Laboratory data

## SO2 (Aea2)
Experimental results
melting point: 198 K

## K3NdBr6 (Fm-3m)
Experimental results
melting point: 918 K

## TlBiSe2 (R-3m)
Experimental results
melting point: 995 K

## LaS (Fm-3m)
Experimental results
melting point: 2470 K

## C6H12O2 (P-1)
Experimental results
melting point: 200 K

## MoSi2 (I4/mmm)
Experimental results
melting point: 2300 K

## InSb (F-43m)
Experimental results
melting point: 798 K

## Al2Gd (Fd-3m)
Experimental results
melting point: 1800 K

## CaFeSiO4 (Pnma)
Experimental results
melting point: 1480 K

## H2 (P63/mmc)
Experimental results
melting point: 14 K

## Li3Tl (Fm-3m)
Experimental results
melting point: 720 K

## Bi2O3 (Fm-3m)
Experimental results
melting point: 1100 K